What is the band gap of NaAsS₂? It is 2.23 eV.

AgLaSiS₄ (P21/c) is known to have a band gap of around 3.33 eV.

PbGa₄S₇ is characterized by a band gap of about 3.08 eV.

The conduction band of HgBi₂S₄ lies around 1.41 eV above its valence band.

The band gap of CsInSn₂S₆ is 2.47 eV.

For In8S2.82Te12.18, the band gap is 1.12 eV.